CsPb2Cl1.77Br3.23 has a band gap of 3.91 eV. Going from CsHfCuS₃ to Cs₃Sb₂Cl₉, the band gap rises from 1.7 eV to 3.0 eV. CsSn₂Br₅ is characterized by a band gap of approximately 3.3 eV. Cs₂SnI₂Cl₂ is a semiconductor. Its band gap is 2.62 eV. CsPbBr0.3Cl2.7's band gap is 2.86 eV.